| Compound | Bandgap (eV) |
|---|---|
| CeMgZn2 | 0 |
| Ce3Sn7 | 0 |
| Ce7Rh3 | 0 |
| Ce3Sb4Au3 | 0.07 |